Reported measurements

Cr2N (P-31m): Pressure derivative of the bulk modulus of Cr2N at zero pressure, K0' = dK/dP (positive: stiffens under compression), from a third-order Birch-Murnaghan fit of volume against pressure with K0 = 275(23) GPa; uncertainty 2.0, as large as the value | lab-measured | value 2 1
TiO2 (P42/mnm, along c): Approximate static relative permittivity of TiO2 in the anatase phase (instead of rutile), electric field along the c axis; the value itself, not a difference, quoted to two figures | lab-measured | value 22 1
ThGeO4 (I41/amd, powder, zircon, 300 K): B0' from third-order Birch-Murnaghan fit | lab-measured | value 4.6 1
SrTiO3 (Pm-3m, cubic perovskite, 300 K): K0', third-order Birch-Murnaghan, 0-9.5 GPa | lab-measured | value 6.4 1